Reported measurements

Y1.8Er0.18Zr0.02O3 (Ia-3, doped, cubic yttria (bixbyite), 300 K) | lab-measured | heat capacity 102 J/(mol K)
Gd2O3 (Ia-3, 298.15 K) | lab-measured | heat capacity 106 J/(mol K)
MgCl2 (R-3m, 298.15 K) | lab-measured | heat capacity 71 J/(mol K)
Ga2O3 (Fd-3m, 300 K) | lab-measured | heat capacity 90 J/(mol K)
RbAsF6 (R-3, 298.15 K) | lab-measured | heat capacity 174 J/(mol K)
AgCN (R3m, 298.15 K) | lab-measured | heat capacity 67 J/(mol K)
Na2SiO3 (Cmc21, 298 K) | lab-measured | heat capacity 112 J/(mol K)
Te (P3221, 298.15 K) | lab-measured | heat capacity 26 J/(mol K)
CaSO4 (Cmcm, 298.15 K) | lab-measured | heat capacity 100 J/(mol K)
As4S4 (C2/c, 298.15 K) | lab-measured | heat capacity 188 J/(mol K)
AlN (P63mc, 300 K) | lab-measured | heat capacity 30 J/(mol K)
HoMnO3 (P63cm, 298 K) | lab-measured | heat capacity 106 J/(mol K)
CoSO4 (Cmcm, powder, 298.15 K) | lab-measured | heat capacity 104 J/(mol K)
HgO (Pnma, 298.15 K) | lab-measured | heat capacity 44 J/(mol K)